Bandgap
- In6S7: 0.64 eV
- CuGaS2: 2.43 eV
- SiSn2S4: 2.0 eV
- GeS: 1.65 eV
- Sr18Ge9O5S31: 3.61 eV
- MnGa2S4: 3.47 eV